Reported measurements

composition & method & value [K] \\
\hline
Ba3NbFe3(SiO7)2 (P321, powder): Curie-Weiss temperature (negative means antiferromagnetic interactions) with all Si replaced by Ge, Ba3NbFe3Ge2O14; against -173 K for unsubstituted Ba3NbFe3Si2O14 in the same study & experiment & -177 \\
GdB6 (Pm-3m): Spin-glass freezing temperature (magnetization maximum, onset of the ZFC/FC splitting) of Gd1-xLaxB6 with x = 0.27 of the Gd replaced by La; La destroys the long-range antiferromagnetic order that pure GdB6 has below 15.5 K & experiment & 10.5 \\
FeGe (P6/mmm): Approximate temperature below which the collinear A-type antiferromagnetic order of hexagonal FeGe (ferromagnetic Fe planes alternating along c) becomes a canted, c-axis double-cone antiferromagnetic order & experiment & 60 \\
MnRh (Pm-3m): Approximate temperature down to which bulk cubic (CsCl-type) MnRh stays paramagnetic on cooling; below it the alloy transforms, with large thermal hysteresis, to a tetragonal CuAu-type phase inferred to be antiferromagnetic (a magnetostructural transition, not a Néel point of the cubic phase) & experiment & 170 \\
MnSi (P213, film): Helimagnetic ordering (Curie) temperature of MnSi(111) films on Si(111), averaged over thicknesses from 11 to 40 nm, over which it does not vary significantly & experiment & 42.3 \\
Cr (Im-3m): Néel temperature (antiferromagnetic order) of bcc Cr with 50 at.% of the Cr replaced by Mn, up from 310 K in pure Cr & experiment & 790 \\
FeSi (Pm-3m): Temperature at which P2_13 (B20) FeSi transforms to the CsCl-type phase at a pressure of 24 GPa; the CsCl type lies on the hotter side and the boundary has a negative Clapeyron slope & experiment & 1950 \\
GeTe (R3m): Approximate temperature of the weakly first-order transition from paraelectric cubic rocksalt GeTe to the ferroelectric rhombohedral (R3m) phase on cooling at ambient pressure & experiment & 620 \\